Laboratory data

Fe9Co10Ni (Im-3m) was studied experimentally, and its unit cell equals a = 2.851 Å.

MgO (Fm-3m) was studied experimentally, and its unit cell equals a = 4.212 Å, 9.34 Å³ per atom.

Yb2PdGe6 (Cmce) was studied experimentally, and its unit cell equals b = 7.981 Å.

As measured, SrI2O6 (P-1, 296 K) is found to have a unit cell of 16.06 Å³ per atom.

MnB2 (P6/mmm) was studied experimentally, and its unit cell equals a = 3.005 Å, c = 3.038 Å, 7.92 Å³ per atom.

KMgBi (P4/nmm) was studied experimentally, and its unit cell equals a = 4.881 Å, c = 8.382 Å.

As measured, H5C5SNO3 (Pbca, 298 K) is found to have a unit cell of a = 7.187 Å, b = 11.444 Å, c = 14.967 Å, 10.26 Å³ per atom.

ReTeS (F-43m, 296 K) was studied experimentally, and its unit cell equals a = 10.044 Å, 21.11 Å³ per atom.